Bandgap
- Dy4Ti(SeO)4: 0.31 eV
- CsInSn2Se6: 1.78 eV
- TbMo6Se8: 0 eV
- InSe: 1.25 eV